Energy gap
- La₃Ni₄Si₄: 0 eV
- La₆Ni₆P₁₇: 0 eV